Reported measurements

[experimental] Al0.997N0.992O0.008 (P63mc, film): unit cell = c = 4.975 Å
[experimental] Cu2HgI4 (I-42m): unit cell = a = 6.092 Å, c = 12.243 Å, 32.45 Å³ per atom
[experimental] NaMo2P3O13 (P-1): unit cell = 12.98 Å³ per atom
[experimental] DyHTe (P-6m2): unit cell = c = 4.16 Å
[experimental] SbAs (R-3m): unit cell = a = 4.026 Å, c = 10.837 Å
[experimental] Ba4BiIr3O12 (C2/m, 298 K): unit cell = 15.07 Å³ per atom
[experimental] PbH4C4O6 (P212121, 295 K): unit cell = a = 7.995 Å, b = 8.353 Å, c = 8.845 Å, 9.85 Å³ per atom
[experimental] Sc0.4Nb0.6Fe2 (P63/mmc, 300 K): unit cell = a = 4.885 Å, c = 7.983 Å
[experimental] C8H7IO (Cc, 173 K): unit cell = 11.80 Å³ per atom
[experimental] H6C6SN2 (P21/c, 100 K): unit cell = 10.68 Å³ per atom
[experimental] NiH4I2O8 (Pbca): unit cell = a = 6.584 Å, b = 9.158 Å, c = 12.206 Å, 12.27 Å³ per atom
[experimental] GaN5O14 (I-4, 298 K): unit cell = a = 9.277 Å, c = 6.115 Å
[experimental] SrNiSn3 (I4mm, powder): unit cell = a = 4.717 Å
[experimental] Ho2Be2SiO7 (P-421m, powder, 295 K): unit cell = a = 7.285 Å
[experimental] YZn (Pm-3m): unit cell = a = 3.56 Å, 22.56 Å³ per atom
[experimental] TaTiVCrSe8 (P-3m1): unit cell = a = 3.487 Å
[experimental] Y0.99Bi0.01VO4 (I41/amd): unit cell = a = 7.119 Å, c = 6.29 Å
[experimental] Ba2OI2 (Ibam, 173 K): unit cell = c = 6.781 Å
[experimental] Zn0.99Cu0.01O (P63mc, nanostructure): unit cell = a = 3.251 Å, c = 5.207 Å
[experimental] TaPt3 (Pmmn): unit cell = a = 4.56 Å, b = 5.538 Å, c = 4.874 Å, 15.39 Å³ per atom
[experimental] B2O (P-3m1): unit cell = a = 2.879 Å, c = 7.052 Å, 8.44 Å³ per atom
[experimental] Sr2Fe2O5 (Pbcm, 295 K): unit cell = c = 15.578 Å
[experimental] Ca3Mn2Ge3O12 (I41/a): unit cell = a = 12.31 Å, c = 12.328 Å, 11.68 Å³ per atom
[experimental] AgH4C4N3O2 (Pca21, 294 K): unit cell = a = 7.441 Å, b = 6.388 Å, c = 12.68 Å, 10.76 Å³ per atom